The band gap is 0 eV for CaPd₂As₂, 10.5 eV for CaCl₂, 0.26 eV for CaMgSi, 0 eV for CaCsFe₄As₄, 0.64 eV for Ca₅In₂Sb₆, 1.17 eV for Ba0.928Ca0.072Si2, 0 eV for CaIr₂, 0 eV for CaNi₃, 0 eV for CaAu₅ and 0 eV for CaGe₃.